Forbidden gap
- CdCr2Se4: 1.3 eV
- Cd0.99Be0.01Te: 1.53 eV